composition	plasma energy (lab-measured) [eV]
PtTe2 (P-3m1, in the basal plane, 10 K)	3.43
PdCoO2 (R-3m, in the basal plane, at 295 K, from the optical conductivity, on a single crystal)	4.13